Band gap
- CsCe2CuSe4: 1.55 eV
- HoMo6Se8: 0 eV
- La2Mn2Se2O3: 1.38 eV
- Hf2Se3S: 1.35 eV